Measured properties

Q: What formation enthalpy has been measured for Pd3Pb (Pm-3m, give or take 0.032, by direct synthesis calorimetry)?
A: -118 kJ/mol.